| Material | E_g (eV) |
|---|---|
| ThPS | 0 |
| CdIn2Se2S2 | 1.95 |